Zn3Pb3TeV2O14 has a band gap of about 3.68 eV. For CsCuTeS3, the band gap is approximately 2.15 eV. K2ZnTe2 is a semiconductor with a band gap of approximately 3.0 eV. Zn0.1Cd0.9Te0.1S0.9's band gap is approximately 2.16 eV. Sb2Se1.5Te1.5 is characterized by a band gap of 0.09 eV. Tl2TeI6 ($E_g$ = 1.47 eV) is a semiconductor.